Table 9. Band gap of some solids
Material	$E_g$ (eV)
GeAs	0.8
Li0.5Zn0.5Ge1.5Ga0.5N3	3.27